Reported measurements

composition & method & unit cell \\
\hline
IrTe2 (P-3m1, powder) & experiment & a = 3.928 Å, c = 5.405 Å \\
Sr2CuH6O6 (P21/c, 296 K) & experiment & 9.61 Å³ per atom \\
C6H5Br (C2/c, 133 K) & experiment & 10.94 Å³ per atom \\
C16H23N3O5 (P1, 120 K) & experiment & 8.88 Å³ per atom \\